Band gap
- CdIn2S4: 2.28 eV
- CsInSn2S6: 2.47 eV
- BaGeOS2: 4.43 eV
- Cu0.645Ga0.615Ge0.38S2: 2.28 eV